Li3GaN2 is a wide-gap material. Its band gap is around 4.15 eV. In0.93Ga0.07As has a 0.48 eV band gap. Cu2Ga4Te7 possesses a band gap of 1.04 eV. Another example is MnGa2S4, with a band gap of 3.47 eV. The band gap of AgGaGeS4 is 2.8 eV. TlGaSn2Se6 has a 1.86 eV band gap.